What is the band gap of Ta2O5? It is approximately 4.0 eV.

K7TaAs4 possesses a band gap of approximately 1.8 eV.